Co2BiBP2O10 (P21/m, 293 K) | experimental | unit cell 10.92 Å³ per atom
BaSe (Fm-3m) | experimental | unit cell a = 6.6 Å, 35.94 Å³ per atom
MgC2O6 (P21/c) | experimental | unit cell 16.00 Å³ per atom
Li8GeO6 (P63cm) | experimental | unit cell a = 5.501 Å, c = 10.722 Å, 9.37 Å³ per atom
C5H9O3NS (P1, 298 K) | experimental | unit cell 9.70 Å³ per atom
BaZn0.333Nb0.667O3 (Pm-3m) | experimental | unit cell a = 4.092 Å
MgCo6P4 (P-6m2) | experimental | unit cell a = 6.609 Å, c = 3.38 Å
YMn2Ge2 (I4/mmm, powder, 293 K) | experimental | unit cell a = 3.984 Å